Cu3SbSe3
Bandgap: 0.95 eV

EuErCuSe3
Bandgap: 1.79 eV